The accepted value for the band gap of LaF3 is 9.7 eV.

La3LuSe6 exhibits a band gap of 1.26 eV.

Ge2Ir2La is metallic, so its band gap is 0 eV.

Cs2NaLa0.995Ce0.005Br6 exhibits a band gap of about 5.95 eV.

It takes around 1.8 eV to lift an electron across the band gap of LaGdCuO4.

The accepted value for the band gap of La5Cu6.33O4S7 is 2.0 eV.